Another example is Bi₂O₂(BO₂(OH)), with a band gap of 2.85 eV.

Sr₂IrO₄ has a 0.62 eV band gap.

Si₂Al₄O₄N₄ is a wide-gap material. Its band gap is around 5.0 eV.

HfO₂ exhibits a band gap of around 5.8 eV.